Benzene is known to have a band gap of 8.0 eV. The band gap of H₂ is around 15.0 eV. C₁₄H₈S₂ has a 3.25 eV band gap. H₄Pb₃C₄Br₄O₄ ($E_g$ = 3.71 eV) is a wide-gap material.